Table 7. Band gap of some solids
Material	Eg (eV)
SrNb2O6	4.18
NbC0.5	0